| Crystal | Eg (eV) |
|---|---|
| YbCuAl | 0 |
| YbNi2Ge2 | 0 |
| Yb(MnSb)2 | 0.4 |
| ytterbium dialuminide | 0 |
| YbMo6Se8 | 0 |
| ytterbium nickel borocarbide (YbNi2B2C) | 0 |
| NaYbSe2 | 1.9 |
| ytterbium sesquisulfide | 2.38 |
| zinc monoselenide | 2.7 |
| Li0.2Zn0.8Ge1.2Ga0.8N3 | 3.16 |